Bi12GeO20 is a wide-gap material with a forbidden gap of about 3.25 eV.

Another example is Cs3Sb1.48Bi0.52Cl9, with a forbidden gap of 2.83 eV.